Table 8. Band gap of some solids
Material	Eg (eV)
La₂Rh₃Ge₅	0
LaRh₅	0
LaI₂	0
La	0
La₃Ir₃O₁₁	0.06
La₄Ge₃S₆O₆	3.67
Ir₃La₇	0
LaAg	0
La₂S₃	2.8
La₃Se₄	0